Table 3. Energy gap of some solids
Material	E_g (eV)
UPdSb	0
UNiGa	0
U₃Sb₄Rh₃	0
UTl₃	0